Consider dicesium uranium hexachloride (Cs2UCl6), which has a band gap of 3.17 eV.

The valence and conduction bands of tritellurium dichloride (Te3Cl2) are separated by around 1.52 eV.

It takes around 2.87 eV to lift an electron across the band gap of CdSnSCl2.

Muriate of potash (KCl) is an insulator. Its band gap is 8.5 eV.

Take the band gap of Ba0.999Eu0.001ClI to be 6.26 eV.

Strontium chloride (SrCl2) is an insulator. Its band gap is about 7.5 eV.

Take the band gap of Cs2SnCl2.57Br3.43 to be 3.51 eV.

The band gap of diyttrium trichloride (Y2Cl3) is 1.14 eV.

CsSnBr0.99Cl2.01's band gap is about 2.42 eV.

Silver(I) chloride possesses a band gap of around 3.2 eV.